Reported measurements

By experiment, one obtains for TeO2 (P43212, 0 K) an elastic constant C33 of 116 GPa. Measurements on CdS (P63mc) yield an elastic constant C33 of 94 GPa. By experiment, one obtains for GaSe (P-6m2) an elastic constant C33 of 35 GPa. By experiment, one obtains for Dy (P63/mmc, 295 K) an elastic constant C33 of 79 GPa. By experiment, one obtains for Ca(HO)2 (P-3m1) an elastic constant C33 of 35 GPa. By experiment, one obtains for CaWO4 (I41/a, 300 K) an elastic constant C33 of 130 GPa.